Heptachromium tricarbide (Cr7C3) is a metal (E_g = 0 eV).

Na2Ca2(CO3)3 (E_g = 6.05 eV) is an insulator.

C7H8N2O2 is characterized by a gap of approximately 2.49 eV.

The gap of silver(I) carbonate (Ag2CO3) is 2.5 eV.

Molybdenum monocarbide (MoC) has no gap: it is a metal.

Thorium dicarbide (ThC2) has no gap: it is a metal.

What is the gap of VC0.5? It has none, as it is a metal.

The gap of lanthanum dicarbide is 0 eV, as it is metallic.

Titanium silicon carbide (Ti3SiC2) is metallic, so its gap is 0 eV.

Rb2HC3N3O3 is characterized by a gap of about 4.96 eV.